RhAsSb
Bandgap: 0.4 eV

Bi3SbO7
Bandgap: 2.71 eV

Ga0.2In0.8Sb
Bandgap: 0.23 eV

BaRu4Sb12
Bandgap: 0 eV

SbI3(S8)3
Bandgap: 2.52 eV

Mg3Sb1.4Bi0.6
Bandgap: 0.27 eV